The band gap of MnZnTe2 is 2.0 eV. Cd0.89Mn0.11Te possesses a band gap of about 1.75 eV. GdMnO3 is a semiconductor whose band gap is about 1.2 eV. MnO's band gap is 3.6 eV.